Consider Ba1.25Sr0.75ZnWO6, which has a band gap of 3.34 eV.

Cd0.9716Zn0.0284Te's band gap is 1.53 eV.

MgZn5 is a metal, with no band gap.

It takes 3.75 eV to lift an electron across the band gap of Zn2Te3O8.

Consider BaZn2As2, which has a band gap of 0.23 eV.

The band gap in CuAgZnSnS4 amounts to 1.4 eV.